| Compound | $E_g$ (eV) |
|---|---|
| BaSi₂ | 1.3 |
| Si | 1.12 |
| UAl₂Si₂ | 0 |
| IrSi₃Th | 0 |
| UIrSi₃ | 0 |
| LaIrSi₃ | 0 |